| Crystal | E_g (eV) |
|---|---|
| Y3Sc2Al3O12 | 6.0 |
| Cu1.1Al0.9Se1.9 | 2.61 |